{"formula": "CdTe (F-43m): Linear (Vegard) slope of the cubic lattice constant of CdTe-HgTe alloys with CdTe mole fraction, from 6.4637 A at HgTe; positive means the lattice grows with Cd, so replacing all Cd by Hg shrinks it by 0.0202 A", "source": "experimental", "value [1e-2 A per unit CdTe mole fraction]": 2.02}